MnGa2Se4 is characterized by an energy gap of 2.5 eV.

HfSe2 is a semiconductor with an energy gap of 1.13 eV.

What is the energy gap of Ba(CuSe)2? It is about 1.63 eV.

Sr2GeSe4 has a wider energy gap (2.0 eV) than CuIn0.88Ga0.12Se2 (1.02 eV).

HgGa2Se4 exhibits an energy gap of about 1.95 eV.

The accepted value for the energy gap of Nd2Se3 is approximately 1.6 eV.

RbAgSe4 is a semiconductor with an energy gap of 1.58 eV.

What is the energy gap of Ga0.2In1.8Se3? It is approximately 1.98 eV.

Eg(Cu2Se) = 1.2 eV.